How wide is the gap in EuCu₂SnSe₄? It's about 1.55 eV. EuIr₂ is a metal (E_g = 0 eV). EuCu₅ has a gap of 0 eV. It is a metal. The conduction band of Lu₂EuSe₄ lies about 1.7 eV above its valence band. EuRhIn is a metal, with no gap. The accepted value for the gap of Eu₃InP₃ is 0.5 eV. EuNbO₄ is known to have a gap of approximately 4.73 eV. The valence and conduction bands of EuZn₂Sb₂ are separated by around 0.45 eV. Eu has no gap: it is a metal. For Eu(CdSb)₂, E_g = 0.52 eV.